Table 3. Energy gap of some solids
Material	Eg (eV)
LiMn2O4	1.2
La2Mn2Se2O3	1.38